LaNi₄Cu
Band-gap energy: 0 eV

Ge₅La
Band-gap energy: 0 eV